The conduction band of Sr₄V₂(Se₂O₇)₃ lies about 2.66 eV above its valence band.

With a band gap of 2.04 eV, Cs₂MgGe₃Se₈ is a semiconductor.

What is the band gap of silver aluminium diselenide? It is 2.55 eV.

What is the band gap of Zn0.12Mn0.88Ga2Se4? It is approximately 2.65 eV.